The forbidden gap is 5.3 eV for holmium(III) oxide (Ho2O3), 4.93 eV for holmium niobate (HoNbO4), 3.79 eV for holmium orthovanadate (HoVO4) and 3.29 eV for holmium orthochromite.